Table 4. Band gap of some solids
Material	Eg (eV)
LiB₃O₅	7.78
Sr₂Mg(BO₃)₂	7.21
OsB₂	0
B (β-rhombohedral)	1.56
Ta₇Fe₃B₈	0
Re₂B	0